{"formula": "Si (Fd-3m): Donor level (0/+ charge transition) of dilute substitutional Mn in silicon, as energy above the valence-band edge", "source": "experimental", "value [eV]": 0.38}
{"formula": "GaSe (P63/mmc): Deeper of two acceptor levels in Zn-doped p-type GaSe (0.005 to 0.5 at.% Zn in the melt), as height above the valence band top; tied to a 1.27 eV emission band that grows with Zn content", "source": "experimental", "value [eV]": 0.3}
{"formula": "Cu2O (Pn-3m, 10 K): Peak photon energy of the below-gap luminescence band conventionally assigned to excitons bound at neutral copper vacancies in Cu2O, at 10 K (an emission energy, not a level above the valence band; the free exciton emits at 2.04 eV)", "source": "experimental", "value [eV]": 1.36}
{"formula": "CsI (Pm-3m): Activation enthalpy for migration (hopping barrier) of an iodine vacancy in CsI, assuming Schottky defects predominate", "source": "experimental", "value [eV]": 0.3}
{"formula": "Te2Mo (P63/mmc, film, 1 layer): Energy of the valence band top at K minus that at Gamma in monolayer MoTe2 (positive means K lies higher)", "source": "experimental", "value [eV]": 0.615}
{"formula": "BaSnO3 (Pm-3m): Approximate increase of the direct optical gap (Burstein-Moss shift from conduction-band filling) of BaSnO3 on La doping of the Ba site to 2.39e20 electrons per cm3; doped minus undoped crystal (3.10 eV), positive means a wider optical gap", "source": "experimental", "value [eV]": 0.23}
{"formula": "CaF2 (Fm-3m): Activation energy of the electrical (ionic) conductivity of CaF2 crystals containing O2- impurity ions, in the middle temperature range; the same whether the oxygen came from moisture or from added CaO", "source": "experimental", "value [eV]": 0.64}
{"formula": "AlFe3 (Fm-3m): Formation energy of one Fe vacancy in Fe3Al, from positron Doppler broadening; positive means that forming the vacancy costs energy; the experiment does not resolve the Fe sublattice, and the quoting authors assign it to the Fe site next to 4 Al and 4 Fe", "source": "experimental", "value [eV]": 1.08}
{"formula": "SiRu (P213): Lower bound, not a value, on the band gap of Ru0.5Os0.5Si (half of the Ru replaced by Os), a degenerate semiconductor: its gap is larger than the 0.26 eV found for pure RuSi in the same study, so Os widens the gap", "source": "experimental", "value [eV]": 0.26}
{"formula": "BaTiO3 (Amm2, along c): Band gap of the tetragonal P4mm phase (the phase just above orthorhombic Amm2) at room temperature, light polarized parallel to the polar axis; the gap itself, not a shift, estimated indirectly from an exponential absorption edge", "source": "experimental", "value [eV]": 3.38}
{"formula": "Cs2TeCl6 (Fm-3m, powder): Indirect optical (Tauc) gap at a pressure of 19.6 GPa, down from 2.57 eV at 0.4 GPa", "source": "experimental", "value [eV]": 2.24}
{"formula": "WSeS (P3m1, film, 1 layer, 4 K): Photon energy, at 4 K, of the narrow, power-saturating photoluminescence line from excitons bound to single sulfur vacancies in a Janus WSSe monolayer. It lies below the free neutral exciton, and is assigned to the S vacancy by comparison with DFT levels", "source": "experimental", "value [eV]": 1.72}